Some typical values of the gap are 0 eV for ScTc2 and 0.23 eV for ScPdSb.